Reported measurements

GaAs0.9555N0.0445 (F-43m, film) was studied experimentally, and its unit cell equals a = 5.604 Å.
Ba2MnS3 (Pnma) was studied experimentally, and its unit cell equals a = 8.814 Å, b = 4.302 Å, c = 17.048 Å, 26.93 Å³ per atom.
UP2H2CO7 (Pbca, 193 K) was studied experimentally, and its unit cell equals a = 8.623 Å, b = 11.346 Å, c = 13.864 Å, 13.04 Å³ per atom.
As measured, FeTe2ClO5 (P21/c, 291 K) is found to have a unit cell of 16.14 Å³ per atom.
K8Tl10Zn (P4/nnc, 296 K) was studied experimentally, and its unit cell equals a = 10.319 Å, c = 13.859 Å, 38.84 Å³ per atom.
Pr2P3Au (Pnma) was studied experimentally, and its unit cell equals a = 7.709 Å, b = 4.188 Å, c = 16.056 Å, 21.60 Å³ per atom.
Nb0.94Ti0.06FeSb (F-43m, 96.9% dense) was studied experimentally, and its unit cell equals a = 5.946 Å.
As measured, TaIrTe4 (Pmn21, orthorhombic) is found to have a unit cell of a = 3.8 Å.
As measured, La5Bi3Br (P63/mcm) is found to have a unit cell of a = 9.742 Å, c = 6.795 Å.
As measured, Bi2CuO4 (P4/ncc) is found to have a unit cell of a = 8.501 Å, c = 5.818 Å.
Tl4SiS4 (Cc) was studied experimentally, and its unit cell equals a = 12.518 Å, b = 11.241 Å, c = 7.567 Å.
As measured, Zr2SB (P63/mmc, powder, 293 K) is found to have a unit cell of a = 3.5 Å, c = 12.271 Å.
DyTaO4 (P2/c) was studied experimentally, and its unit cell equals c = 5.32 Å.
SnSe1.97Cl0.03 (P-3m1) was studied experimentally, and its unit cell equals a = 3.808 Å, c = 6.134 Å.
LiBiF6 (R-3, powder) was studied experimentally, and its unit cell equals a = 5.181 Å, c = 13.99 Å.
As measured, SnH10C6S2N2 (Pbcn, 174 K) is found to have a unit cell of a = 14.449 Å, b = 5.553 Å, c = 12.66 Å, 12.09 Å³ per atom.
Pb5(PO4)3OH (P63/m, powder, hexagonal apatite) was studied experimentally, and its unit cell equals a = 9.89 Å, c = 7.48 Å.
As measured, C15H8S3 (P21/c, 113 K) is found to have a unit cell of 11.44 Å³ per atom.
BaNbI5O16 (Cc, 293 K) was studied experimentally, and its unit cell equals 15.60 Å³ per atom.
As measured, Fe2BO4 (Pc, monoclinic charge-ordered warwickite, average structure, 100 K) is found to have a unit cell of a = 6.33 Å, b = 9.38 Å, c = 9.25 Å.
As measured, HfPbS3 (Pnma) is found to have a unit cell of a = 8.988 Å, b = 3.739 Å, c = 13.924 Å, 23.40 Å³ per atom.
As measured, Li2FeCuC6N6 (Fm-3m) is found to have a unit cell of a = 9.96 Å, 15.44 Å³ per atom.
As measured, U2Tl2B11O25 (P1, 100 K) is found to have a unit cell of 12.66 Å³ per atom.
As measured, NaO3 (Imm2) is found to have a unit cell of a = 3.507 Å, b = 5.27 Å, c = 5.77 Å, 13.33 Å³ per atom.